For CuIn5Te8, $E_g$ = 0.94 eV. Cs2TeBr4I2's bandgap is around 1.73 eV. The bandgap is 2.45 eV in AgBr0.75I0.25, against 0.1 eV in zirconium diiodide. It takes 4.75 eV to lift an electron across the bandgap of zinc iodide (ZnI2). The conduction band of Cs2TiI2Br4 lies 1.38 eV above its valence band.